Consider Ba4Ge3S9Cl2, which has a gap of 2.91 eV.

Going from LaTmS3 to KSbP2S6, the gap rises from 1.6 eV to 2.9 eV.

Consider ZnBaOS, which has a gap of 3.9 eV.

Ba5In4Te4S7 is a semiconductor with a gap of around 2.13 eV.

LaBS3 has a 3.18 eV gap.